The band gap is 0 eV for U₃Ni₃Sn₄, 0 eV for UAsTe, 0 eV for UPtGa, 0 eV for CoU₆, 0.1 eV for U₃Bi₄Ni₃ and 0 eV for UN.